The band gap of In2Mo15Se19 is 0 eV, as it is metallic. How wide is the band gap in HfS0.51Se1.49? It's 1.35 eV. Take the band gap of LaFS0.51Se0.49 to be about 2.35 eV. K2EuGeSe5 has a 1.84 eV band gap.